BaFe4Sb12 is a metal, with no gap.

Another example is YFeO3, with a gap of around 2.6 eV.

FeSi2 (Eg = 0.85 eV) is a semiconductor.

Another example is BaFe1.79Se3, with a gap of 0.3 eV.

What is the gap of Fe10Ti10O35? It is 2.5 eV.

The gap of RbFe2As2 is 0 eV, as it is metallic.